| Material | $E_g$ (eV) |
|---|---|
| erbium manganite | 1.6 |
| erbium orthochromite | 3.28 |
| KEuPSe4 | 1.88 |
| europium orthoniobate | 4.73 |